Table 3. Bandgap of some solids
Material	$E_g$ (eV)
La3Ga5.5Nb0.5O14	3.95
NbAgSe2O7	3.12
NbPtGe	0
ytterbium orthoniobate (YbNbO4)	4.9